Distrontium titanate is a wide-gap material with a band gap of 3.52 eV.

Mo2Ti2AlC3 is a metal, with no band gap.

The valence and conduction bands of K2Cu2ThS4 are separated by around 2.17 eV.

What is the band gap of Fe3Th7? It has none, as it is a metal.

ThNiAsN is a metallic conductor, and has no band gap.

RhSi3Th is a metallic conductor, and has no band gap.